Take the energy gap of Sr2FeGe2S6O to be about 2.24 eV. $E_g$(SrCuO2) = 1.42 eV.